SmFe4P12
Energy gap: 0 eV

Ga1.8In0.2O3
Energy gap: 4.36 eV

GaTe0.6Se0.4
Energy gap: 1.78 eV

BaGa4Se7
Energy gap: 2.64 eV

Ga4Fe3
Energy gap: 0 eV

Cu0.88Ga0.815Ge0.17S2
Energy gap: 2.15 eV

GaN
Energy gap: 3.4 eV

Li2Ga2GeS6
Energy gap: 3.51 eV

GaZr2
Energy gap: 0 eV

MnGa4
Energy gap: 0 eV